CdO is a semiconductor whose bandgap is 0.84 eV.

Ca₂CdAs₂ has a bandgap of 1.0 eV.

The accepted value for the bandgap of KAgCdS₂ is approximately 1.92 eV.

With a bandgap of approximately 2.2 eV, CdSiP₂ is a semiconductor.

How wide is the bandgap in Cd0.95Be0.05Te? It's 1.64 eV.

CsCdDySe₃ is a semiconductor. Its bandgap is 2.57 eV.